Ag (P63/mmc): Heat released (positive = exothermic, per gram of alloy) when the metastable hcp phase decomposes on heating, at about 521 K, in melt-quenched Ag with 20 at.% Ge overall; the alloy also held some fcc solid solution and free Ge by measurement -> value 46.6 J/g
TiNi (P21/m): Latent heat absorbed on heating (positive = endothermic) at the martensite to cubic B2 austenite transition of Ti50Ni43Pd7, i.e. NiTi with 14% of the Ni replaced by Pd by measurement -> value 23.8 J/g